The conduction band of LiCl lies 9.4 eV above its valence band.

Another example is Li0.6Ag0.4GaS2, with a band gap of approximately 3.4 eV.

The band gap of LiInO₂ (4.0 eV) is narrower than that of LiBO₂ (7.56 eV).

What is the band gap of Li₂HgSnSe₄? It is 1.93 eV.

LiInTe₂ is a semiconductor. Its band gap is 1.5 eV.